| composition | value [% of Ga replaced by Al], experimental |
|---|---|
| LaGaO3 (Pnma, powder): Lowest Al content, among samples with 5, 10 and 15% of the Ga replaced by Al, at which LaGaO3 (0.25% Eu) shows the rhombohedral R-3c phase at room temperature, where the Al-free crystal is orthorhombic Pbnm | 10 |